| Material | Band gap (eV) |
|---|---|
| PtSi | 0 |
| CaSiN2 (orthorhombic) | 4.16 |
| TaSi2 | 0 |
| HfSi2 | 0 |